Lead bismuth oxybromide (PbBiO2Br) exhibits a gap of approximately 2.47 eV.

Bismuth calcium niobate (CaBi2Nb2O9) possesses a gap of 3.46 eV.

Indium germanate (In2Ge2O7) has a gap of approximately 4.43 eV.

The conduction band of K2V3O8 lies 0.5 eV above its valence band.

The conduction band of KPb2C2O6F lies 3.9 eV above its valence band.

Eg(iron orthovanadate) = 2.1 eV.